Holmium orthoniobate has a band gap of 4.93 eV.

Neodymium indium oxide (NdInO₃) is a wide-gap material with a band gap of 4.13 eV.

The accepted value for the band gap of lead bismuth niobate is 2.88 eV.

Another example is lanthanum aluminum oxide, with a band gap of 5.6 eV.

How wide is the band gap in Rb₃Ti₃P₅O₂₀? It's around 3.54 eV.

What is the band gap of lithium hexatitanate? It is approximately 3.52 eV.